Forbidden gap
- BaV2SeO8: 2.13 eV
- YBa2Cu3O6: 1.7 eV
- Sr2ZnSn2OS6: 3.52 eV
- Hg2Nb2O7: 1.8 eV
- Sr0.93La0.07TiO3: 3.15 eV
- V2PO5: 0.48 eV